Measured properties

formula	ordered moment (measured) [μB]
HoMnO3 (P63cm, powder, for Mn, 2 K)	3.1
U2Ni2In (P4/mbm, for U)	0.92
LaFeAsO (Cmme, orthorhombic, low-temperature, for Fe)	0.6
Sc3In (P63/mmc, for Sc)	0.066
NiO (Fm-3m, powder, rhombohedrally distorted rocksalt, antiferromagnetic, for Ni, 7.7 K)	1.9
NaFe(WO4)2 (P2/c, for Fe, 1.6 K)	4.5
YbNiSn (Pnma, at 2.5 K, by neutron diffraction, on a single crystal, for Yb)	0.78
Mn0.50Pb0.33Bi2.17Te4 (R-3m, for Mn, 4.85 K)	4.3
Fe2.9GeTe2 (P63/mmc, hexagonal layered Fe3GeTe2 type, for Fe)	2.2
KRuO4 (I41/a, powder, for Ru, 3.5 K)	0.57
Fe4N (Pm-3m, film, for Fe, 5 K)	2.15
NpB2C (R-3m, for Np, 4 K)	1.05
YBa2Cu3O6.1 (P4/mmm, for Cu)	0.55
Ho2CrSbO7 (Fd-3m, for Cr, 1.5 K)	2.72
UCu5 (F-43m, powder, for U, 4.2 K)	0.9
SrFe2Se2O (Pmmn, powder, for Fe, 10 K)	3.46
Sr2HoRuO6 (P21/c, at 10 K, by neutron diffraction, for Ho)	6.66
NdMnO3 (Pnma, powder, for Nd, 1.5 K)	1.2
V3O5 (P2/c, the largest among four V sites, at 1.5 K, by neutron diffraction, on a powder, for V)	1.28
FeSO4F (C2/c, at 2 K, by neutron diffraction, for Fe)	4.32
GdNi2 (Fd-3m, antiparallel to Gd, in 1.4 T, at 25 K, by x-ray magnetic circular dichroism, for Ni)	0.2
Sr3Fe2O5 (Immm, powder, for Fe, 1.4 K)	2.76
CeScGe (P-1, powder, for Ce, 1.5 K)	1.42
LuFeO3 (P63cm, film, 250 nm, for Fe, 5 K)	2.9